Al23O27N5 is characterized by a forbidden gap of about 6.2 eV.

TiO2 (rutile) is a semiconductor. Its forbidden gap is 3.0 eV.

For manganese(II) metavanadate, the forbidden gap is about 1.31 eV.

Ba3Zn6(TeO6)(Si2O7)2 has a wider forbidden gap (4.4 eV) than Ce2TeO2 (2.1 eV).

The valence and conduction bands of europium(II) orthosilicate (Eu2SiO4) are separated by 2.5 eV.

LiLaMgWO6 (Eg = 3.7 eV) is a wide-gap material.

The conduction band of cerous oxide lies approximately 2.4 eV above its valence band.

GeO2 (rutile) is a wide-gap material with a forbidden gap of 4.68 eV.

Ba0.6Sr0.4TiO3 has a forbidden gap of 3.1 eV.